Measured properties

Task: give the experimental result for TiPt8 (I4/mmm).
Answer: unit cell a = 8.312 Å, c = 3.897 Å, 14.96 Å³ per atom

Q: What unit cell has been measured for CoH4C6N2Cl2 (Pnma, 298 K)?
A: a = 16.086 Å, b = 3.587 Å, c = 14.191 Å, 13.65 Å³ per atom.

Q: What unit cell has been measured for CeTl5Co2N12O24 (Pn-3)?
A: a = 10.59 Å, 13.50 Å³ per atom.

Task: give the experimental result for BaZnGeSe4 (Ama2).
Answer: unit cell a = 11.325 Å, b = 11.253 Å, c = 6.292 Å

Q: What unit cell has been measured for PrSF (P4/nmm, 293 K)?
A: a = 3.963 Å, c = 6.927 Å.

Q: What unit cell has been measured for C14H18CoN2O5 (Pm, 296 K)?
A: 11.49 Å³ per atom.

Task: give the experimental result for NaAlAsO4F (C2/c).
Answer: unit cell 10.93 Å³ per atom

Task: give the experimental result for Fe2.87GeTe2 (P63/mmc, 295 K).
Answer: unit cell a = 3.984 Å, c = 16.368 Å

Task: give the experimental result for Ni(IO3)2 (P21, powder).
Answer: unit cell a = 10.807 Å, b = 5.139 Å, c = 10.812 Å

Q: What unit cell has been measured for NpIr2 (Fd-3m)?
A: a = 7.509 Å, 17.64 Å³ per atom.

Task: give the experimental result for Ba2In2Se5 (Pbca).
Answer: unit cell a = 12.225 Å, b = 13.657 Å, c = 13.182 Å, 30.57 Å³ per atom

Task: give the experimental result for NiAg2O2 (C2/m).
Answer: unit cell 11.82 Å³ per atom

Q: What unit cell has been measured for Zr4Re2N (Fd-3m, powder)?
A: a = 12.32 Å.

Task: give the experimental result for Ca0.76Y0.24F2.24 (Fm-3m, 293 K).
Answer: unit cell a = 5.511 Å

Task: give the experimental result for Ti4O7 (P-1).
Answer: unit cell c = 7.125 Å

Q: What unit cell has been measured for C6H7ON3 (P212121, 293 K)?
A: a = 3.885 Å, b = 10.519 Å, c = 15.906 Å, 9.56 Å³ per atom.

Q: What unit cell has been measured for Ti0.914Nb0.086O2 (P42/mnm)?
A: a = 4.612 Å, c = 2.969 Å.

Task: give the experimental result for U3Si6Pd20 (Fm-3m).
Answer: unit cell a = 12.175 Å, 15.56 Å³ per atom

Task: give the experimental result for V2Zn2H8C2N2O7 (P21, 296 K).
Answer: unit cell 10.08 Å³ per atom

Q: What unit cell has been measured for Th2Zn (I4/mcm)?
A: a = 7.6 Å.

Task: give the experimental result for CsMg2P3O10 (Pbcn, 293 K).
Answer: unit cell a = 7.881 Å, b = 8.699 Å, c = 13.738 Å, 14.72 Å³ per atom

Q: What unit cell has been measured for KEuTiO4 (P-421m, powder)?
A: a = 5.428 Å, c = 13.016 Å.

Task: give the experimental result for Ti3Al (P63/mmc, 300 K).
Answer: unit cell a = 5.768 Å, c = 4.642 Å, 16.72 Å³ per atom

Q: What unit cell has been measured for KNaV4H4O11 (C2/c, 293 K)?
A: 12.74 Å³ per atom.